Experimental results

BaYb6Si7O24 (P21/m) | experimental | unit cell 12.9 Å³ per atom